Reported measurements

PbSe (Fm-3m, from a linear fit shared with its tin alloys, from 77 to 300 K, by optical transmission, on a single-crystal film) | lab-measured | temperature slope of the gap 0.45 meV/K